GaAs (F-43m, film, 0 K): Al fraction x in AlxGa1-xAs above which the fundamental gap changes from direct (Gamma) to indirect (X), in the 0 K limit, deduced from gaps measured at low temperature (uncertainty 0.016) by measurement -> value 0.385 Al fraction x